E_g(Sr3Sc2Ag2Se2O5) = 2.4 eV.

The band gap of Ir4Sc5Si10 is 0 eV, as it is metallic.

The valence and conduction bands of ScTlS2 are separated by approximately 1.51 eV.

ScVO4 is a wide-gap material with a band gap of approximately 3.49 eV.